Another example is La₃Ge₂S₈I, with a band gap of 3.1 eV. How wide is the band gap in SnI₂? It's 2.4 eV. Take the band gap of Pb3.0SBr1.2I2.8 to be 2.26 eV. Consider (TaSe₄)₂I, which has a band gap of around 0.26 eV.